E_g(BaNbO2N) = 1.7 eV.

Going from BaZnGeSe4 to Ba2GdSbO6, the forbidden gap rises from 2.46 eV to 4.46 eV.

BaCu2S2 is a semiconductor whose forbidden gap is 2.3 eV.

Barium triselenide (BaSe3) has a forbidden gap of around 1.6 eV.

Cu2BaGeSe4 is a semiconductor with a forbidden gap of 1.88 eV.